BaGe2 has a band gap of approximately 1.0 eV. BaGe3 has no band gap: it is a metal. BaZr0.92Fe0.08O3 is known to have a band gap of 3.2 eV. BaSe has a 3.7 eV band gap. For BaCr2As2, the band gap is zero. BaGa4Se7 is known to have a band gap of approximately 2.64 eV.